composition, source, value [1]
"Al2CuO4 (Fd-3m, powder, 295 K): Spinel inversion parameter (fraction of Cu on octahedral sites; 0 is normal, 1 fully inverse) of CuAl2O4 with no Al replaced by Ga (x = 0)", experimental, 0.38